Laboratory data

- Y(VSn)6 (P6/mmm): Rise of the in-plane resistivity per kelvin in the high-temperature, nearly linear range, for YV6Sn6 with 1.4 of the 6 Sn atoms per formula replaced by Sb; Sb lowers it from 0.580 in the undoped crystal (the source prints the unit as uOhm/K, without the cm): value (lab-measured) 0.178 uOhm cm/K